| compound | optical gap [eV], measured |
|---|---|
| V2O5 (Pmmn, film, 110 nm, optical transmittance) | 2.4 |
| Ti0.98Fe0.02O2 (P42/mnm, film, spectroscopic ellipsometry at room temperature) | 3.4 |
| Ag2GeS3 (Cmc21, extrapolated as for an indirect gap, at an unstated temperature, by diffuse reflectance, on a polycrystalline sample) | 2.0 |
| MoO3 (Pnma, roughly, taking the gap as indirect, at an unstated temperature, by diffuse reflectance, on a nanocrystalline film) | 3.2 |
| CuH3C4IN (P-1, powder, diffuse reflectance) | 2.3 |
| WS2 (P63/mmc, monolayer, photoluminescence, 300 K) | 2.0 |
| Bi2O3 (P21/c, at an unstated temperature, by diffuse reflectance, on a powder of microrods) | 2.8 |
| RbHgSbSe3 (P21/c, roughly, at an unstated temperature, by diffuse reflectance) | 1.7 |